Measured properties

Cs2FeAgCl6 (Fm-3m, powder, for Fe, 1.5 K) by measurement -> ordered moment 3.5 μB
TbMnSi (Pnma, at 2 K, by neutron diffraction, on a powder, for Mn) by measurement -> ordered moment 3.3 μB
La2Co2Se2O3 (I4/mmm, powder, for Co) by measurement -> ordered moment 3.29 μB
Mn2CrSbO6 (P21/c, powder, for Cr, 2 K) by measurement -> ordered moment 2.7 μB